Some typical values of the band gap are 0.79 eV for Mg2Ge0.2Si0.8, 4.43 eV for Ba2Si5N8, 0 eV for LaPtSi, 2.2 eV for CdSiP2, 2.04 eV for Cu1.97Zn0.98Ge0.09Si0.93Se4 and 0 eV for CeCu2Si2.